RbEr2AsS7 possesses a bandgap of 2.42 eV.

How wide is the bandgap in Rb3Sb2Br9? It's 2.48 eV.

RbFe2As2 is a metallic conductor, and has no bandgap.

The conduction band of RbCl lies 8.29 eV above its valence band.